Take the band gap of SnS1.74Se0.26 to be 1.92 eV.

For CsSn₂Br₅, the band gap is 3.3 eV.

Cs₂SnGeBr₆ is a semiconductor. Its band gap is 1.9 eV.

Cu2ZnSn0.8Si0.2Se4 is a semiconductor whose band gap is 1.3 eV.

What is the band gap of Tl₂Sn(AsSe₃)₂? It is 1.08 eV.

For InTlSnS₄, $E_g$ = 1.8 eV.